For Li2ZrTeO6, $E_g$ = 4.06 eV. Rb3Na(MoO4)2 has a 4.84 eV band gap. The conduction band of Li0.031Ni0.969O lies about 3.84 eV above its valence band. The accepted value for the band gap of GaInO3 is 3.3 eV.